Consider Na2KSb, which has a band gap of about 1.0 eV. The band gap of Hg3K is 0 eV, as it is metallic. Na0.35K0.65AsSe2 is a semiconductor with a band gap of approximately 2.01 eV. KSbS2 exhibits a band gap of about 1.67 eV. KOs2O6 is metallic, so its band gap is 0 eV. How wide is the band gap in KB3P2S10? It's around 3.49 eV.